Band gap
- cadmium thiogallate (CdGa2S4): 3.44 eV
- Ba2Cd(BO2)6: 4.59 eV
- cadmium phosphorus triselenide (Cd2P2Se6): 2.28 eV
- Zn5CdSe6: 2.43 eV
- Cd4GeSe6: 1.77 eV
- Cd0.9482Zn0.0518Te: 1.54 eV